YFeO3
Band gap: 2.6 eV

Y
Band gap: 0 eV

YIr2Si2
Band gap: 0 eV

BaY2NiO5
Band gap: 2.3 eV